The accepted value for the forbidden gap of Sr₂SiS₄ is around 4.35 eV.

Mg₂Si exhibits a forbidden gap of 0.78 eV.

LaRuSi₃ is a metal, with no forbidden gap.

What is the forbidden gap of Ta₃Si? It has none, as it is a metal.